The conduction band of CuGaS1.5Se0.5 lies 2.29 eV above its valence band.

How wide is the band gap in Li0.2Na0.8AsSe2? It's around 1.57 eV.

Tl2HgGeSe4 possesses a band gap of 1.28 eV.

CuIn5Se8 is a semiconductor whose band gap is 1.32 eV.